| Material | Eg (eV) |
|---|---|
| Sr2Ti0.6Mn0.4O4 | 1.8 |
| K0.5Bi0.5TiO3 | 3.01 |